The bandgap of TeY is 0 eV, as it is metallic. Ba₂YNbO₆ possesses a bandgap of about 3.8 eV. The bandgap of Y₃Pt₄Ge₁₃ is 0 eV, as it is metallic. The bandgap is 0.6 eV in YCuTe₂, against 0.1 eV in YPdBi. The bandgap of Pt₂Y₃ is 0 eV, as it is metallic.